With a band gap of about 3.96 eV, Sn(IO3)4 is a wide-gap material. K2BaSnS4 exhibits a band gap of approximately 3.09 eV. The conduction band of SnO lies 0.7 eV above its valence band. SnBr2 has a 3.4 eV band gap. The accepted value for the band gap of SrSn0.8Al0.2O3 is around 4.0 eV. Ca3Co4Sn13 is a metal, with no band gap.